| formula | unit cell, measured |
|---|---|
| Mo4O11 (P21/c) | 14.9 Å³ per atom |
| CaBPO5 (P3221, powder) | a = 6.68 Å, c = 6.61 Å |
| Mg6MnO8 (Fm-3m, powder) | a = 8.38 Å |
| ErMn6Sn6 (P6/mmm, hexagonal, ferrimagnetic, 5 K) | a = 5.49 Å, c = 8.97 Å |
| NaH2N (Fddd) | a = 8.06 Å, b = 8.95 Å, c = 10.46 Å, 11.8 Å³ per atom |
| C14H10Br4FeO2S7 (P-1, 298.1 K) | a = 7.61 Å, b = 9.44 Å, c = 17.89 Å |
| C16H22N2O4S (P1, 173 K) | 9.8 Å³ per atom |
| C4H2K3N4O3OsS (P-1, 293 K) | 15.7 Å³ per atom |
| Sr2ZnReO6 (I4/m) | a = 5.58 Å, c = 8.01 Å |
| VCu3S4 (P-43m) | a = 5.39 Å, 19.6 Å³ per atom |
| Cu0.587Pd0.723Sn (P63/mmc) | c = 5.36 Å |
| H12C5N2O3 (P2/c, 100 K) | 8.5 Å³ per atom |
| Fe1.055Sb0.945O4 (P42/mnm) | a = 4.64 Å, c = 3.08 Å |
| C5H5Cl3CuN (P-1, 293 K) | 12.6 Å³ per atom |
| EuDy2O4 (Pnma, powder) | a = 10.07 Å |
| LaRhIn5 (P4/mmm) | a = 4.67 Å, c = 7.59 Å |
| NdPdBi (F-43m, powder, 300 K) | a = 6.73 Å |
| Cs2PdCl4 (P4/mmm, powder) | a = 7.41 Å, c = 4.68 Å |
| NaHoS2 (R-3m, 293 K) | a = 3.95 Å, c = 19.84 Å, 22.4 Å³ per atom |
| NaAlSe2 (I4/mcm) | a = 7.76 Å, c = 6.16 Å |
| NaMn7O12 (Im-3) | a = 7.3 Å |
| NaTl2MoF6 (Fm-3m) | a = 8.65 Å, 16.2 Å³ per atom |
| AlV0.667Mo1.333C (P63/mmc) | a = 2.97 Å, c = 13.34 Å |
| HoZnPO (R-3m) | c = 30.25 Å |
| Rb2NaAl6F21 (C2) | 13.2 Å³ per atom |
| NaInTe2 (I4/mcm) | a = 8.33 Å, c = 7.27 Å, 31.5 Å³ per atom |
| LiCu2O2 (Pnma, powder, orthorhombic, Pnma setting, 300 K) | a = 5.73 Å, b = 2.86 Å, c = 12.42 Å |
| Fe0.25Mn0.25Cd0.25In0.17PSe3 (R-3, trigonal layered MPX3, hexagonal setting, 300 K) | a = 6.38 Å, c = 20 Å |
| Tl4GeS4 (Cc) | 27.5 Å³ per atom |
| Eu3Bi2S4F4 (I4/mmm, powder, tetragonal 3244-type, 300 K) | a = 4.08 Å, c = 32.43 Å |
| PH10C6NO3 (P21/c, 293 K) | 9.8 Å³ per atom |
| CeNiIn4 (Cmcm) | a = 4.46 Å, b = 16.77 Å, c = 7.19 Å |